Mn is a metallic conductor, and has no band gap.

What is the band gap of MnSb₂Se₄? It is approximately 0.31 eV.

BaMn₂As₂ has a band gap of approximately 0.86 eV.

For Mn₂Ga, the band gap is zero.

ZnMn₂O₄ possesses a band gap of about 1.7 eV.

The band gap of Mn₂Ga₂S₅ is 1.58 eV.